Values from experiment

| composition | value [1/GPa], measured |
|---|---|
| MgB2 (P6/mmm, powder, 295 K): Linear compressibility along a (in the boron plane), -(1/a) da/dP, from room-temperature compression in helium up to 12 GPa (positive means a shrinks under hydrostatic pressure) | 0.0016 |
| InN (P63mc, film, 295 K): Relative hydrostatic pressure coefficient d ln(m*)/dP of the electron effective mass below 6 GPa in degenerate wurtzite InN with 1.6e19 electrons per cm3 (positive: heavier under compression) | 0.031 |